Co(IO3)2 is a wide-gap material whose band gap is 3.7 eV. The valence and conduction bands of LaFe0.5Mo0.5O3 are separated by around 2.03 eV. CuScO2 is known to have a band gap of about 3.5 eV. BaZr0.8Sn0.2O3's band gap is around 4.5 eV.